| Crystal | E_g (eV) |
|---|---|
| disilver oxide | 1.2 |
| tristrontium aluminate (Sr3Al2O6) | 6.3 |
| CsTaWO6 | 3.5 |
| Gd2FeSbO7 | 2.15 |